Ce₃Sn₇ is a metal (Eg = 0 eV). For UPdSn, the gap is zero. SnS1.6Se0.4 (Eg = 1.9 eV) is a semiconductor. TaIrSn is a semiconductor whose gap is about 2.4 eV. The gap of cadmium metastannate (CdSnO₃) is 3.0 eV. What is the gap of Ti0.99Sn0.01O2? It is 3.32 eV. The gap of C₁₆H₂₂Br₆F₂N₂Sn is 2.58 eV. Ca₃Ir₄Sn₁₃ is metallic, so its gap is 0 eV. YbPd₂Sn is a metallic conductor, and has no gap. The gap in BaSn₂S₅ amounts to 2.35 eV.